Some typical values of the band gap are 0 eV for CePt2Si2, 0 eV for Cu3Pt, 0 eV for LaPt2 and 1.36 eV for (NH4)2PtI6.